Table 5. Band gap of some solids
Material	Eg (eV)
UPt2	0
ScPt2	0
K2PtI6	1.36
Cs2PtI6	1.3
Li2PtO3	2.3
Tl2Pt3	0
CePtSi	0
Pt	0
PtS2	0.95
MnPt	0